CePd5Al2 is a metallic conductor, and has no energy gap. The energy gap of Ce3Sb4Au3 is around 0.07 eV. The energy gap in CeFe2Al10 amounts to about 0.06 eV. CePdIn is metallic, so its energy gap is 0 eV. Ce2C3 is metallic, so its energy gap is 0 eV. Another example is Ce3Cl(SiS4)2, with an energy gap of about 2.77 eV.